It takes 2.04 eV to lift an electron across the bandgap of Cs₃Sb₂I₉.

Cs₄PbBr₆ exhibits a bandgap of approximately 3.9 eV.

CsGdZnS₃ is a wide-gap material whose bandgap is 3.7 eV.

CsTaGeS₅ (E_g = 1.99 eV) is a semiconductor.

CsZnHoTe₃ possesses a bandgap of about 2.12 eV.

The valence and conduction bands of Cs₂SnS₁₄ are separated by around 2.44 eV.